Table 4. Bandgap of some solids
Material	E_g (eV)
PRhTa	0
V2PO5	0.48
CdSiP2	2.2
CeRu4P12	0.08
Sn2P2Se6	1.73
Zn3P2	1.5
Th3P4	0.43
KAgPSe3	2.39
Sn3PO5F	3.62
WP2	0